Band-gap energy
- Nd4InSbS9: 2.12 eV
- Nd2Sn2O7: 3.5 eV
- Ne: 21.58 eV
- NiNb3S6: 0 eV
- La2NiO4: 4.0 eV
- La2Ni2In: 0 eV
- Y2Ni7: 0 eV
- La3Ni2B2N3: 0 eV
- NiF2: 9.0 eV
- Ni3P: 0 eV